Lanthanum tungsten nitride has a forbidden gap of 1.2 eV.

RbWTaO6 has a forbidden gap of 3.8 eV.